Ba5Nb4O15 is known to have a bandgap of 3.8 eV. Ba4In8Sb16 is a narrow-gap material with a bandgap of 0.1 eV. With a bandgap of about 4.08 eV, BaSrInO3F is a wide-gap material. Eg(Ba2YTaO6) = 4.6 eV. Cu2BaSnS4 is a semiconductor. Its bandgap is approximately 1.95 eV. What is the bandgap of Ba2WO5? It is about 3.9 eV. Ba0.928Ca0.072Si2 (Eg = 1.17 eV) is a semiconductor. The bandgap in Ba2YInSe5 amounts to 2.31 eV. For Ba3Ir4Ge16, the bandgap is zero. Consider Ba2SnS5, which has a bandgap of 2.38 eV.